How wide is the band gap in CsGdZnS3? It's 3.7 eV. For As4S4, Eg = 2.5 eV.